Some typical values of the bandgap are 3.14 eV for NdCuO2 and 3.9 eV for Pb2WO5 (C2/m).